Zn0.05Cd0.95S is a semiconductor. Its band gap is approximately 2.48 eV.

Eu(ZnAs)₂ (E_g = 1.12 eV) is a semiconductor.

The conduction band of Ba₂ZnS₃ lies approximately 3.18 eV above its valence band.

ZnHg₃S₂Cl₄ exhibits a band gap of about 2.65 eV.

Going from FeZnMo₃O₈ to V₂Zn₃O₈, the band gap rises from 1.2 eV to 2.96 eV.